Experimental results

[measured] MgZn2 (P63/mmc, polycrystal): nanoindentation hardness = 5 GPa
[measured] NbC (Fm-3m, load 0.006 N): nanoindentation hardness = 25.7 GPa
[measured] Mo (Im-3m, (100) face): nanoindentation hardness = 2.38 GPa
[measured] LiMn2O4 (Fd-3m, powder): nanoindentation hardness = 6.95 GPa
[measured] CaAl2 (Fd-3m, polycrystal, load 0.009 N, 298 K): nanoindentation hardness = 4.5 GPa
[measured] Ta0.13V0.87C (Fm-3m, load 0.006 N): nanoindentation hardness = 31.6 GPa
[measured] Al3Ni2 (P-3m1): nanoindentation hardness = 14.66 GPa
[measured] Ca0.931Mg2.061Al0.008 (P63/mmc, 295 K): nanoindentation hardness = 3.4 GPa
[measured] LaSn3 (Pm-3m): nanoindentation hardness = 1.04 GPa
[measured] Ta0.95Al0.05B1.97 (P6/mmm, film): nanoindentation hardness = 37.6 GPa
[measured] Bi4Pb7Se13 (C2/m, polycrystal): nanoindentation hardness = 2.88 GPa
[measured] Ta0.7Zr0.3C (Fm-3m, 93% dense): nanoindentation hardness = 30.6 GPa
[measured] Nb (Im-3m, polycrystal): nanoindentation hardness = 0.588 GPa
[measured] Ni0.4Fe0.4Cr0.2 (Fm-3m): nanoindentation hardness = 1.91 GPa
[measured] LiNbO3 (R3c): nanoindentation hardness = 8 GPa
[measured] CoSn (P6/mmm, polycrystal): nanoindentation hardness = 9.51 GPa